| Material | Eg (eV) |
|---|---|
| CuHgSCl | 1.52 |
| CuBiSCl2 | 1.44 |
| Cs2BiAgCl6 | 2.77 |
| Zn2NCl | 3.21 |
| Gd2CCl2 | 0.39 |
| Pb5(VO4)3Cl | 2.99 |
| CuAlBr2Cl2 | 4.39 |
| Ca2FeClO3 | 2.19 |
| ZnHg3S2Cl4 | 2.65 |
| Al2Ag2Bi2S3Cl8 | 2.2 |